Table 4. Band-gap energy of some solids
Material	Eg (eV)
praseodymium ruthenate (Pr2Ru2O7)	0.25
barium calcium tungstate (Ba2CaWO6)	3.6
tristrontium magnesium disilicate (Sr3MgSi2O8)	5.96
samarium orthotantalate (SmTaO4)	3.68